| Material | $E_g$ (eV) |
|---|---|
| GaS0.37Se0.63 | 2.24 |
| Li0.2Na0.8AsSe2 | 1.57 |
| YVSe2O8 | 2.7 |
| SrZnSiSe4 | 1.93 |
| Li2ZnGeSe4 | 2.5 |
| RbSmGeSe4 | 2.2 |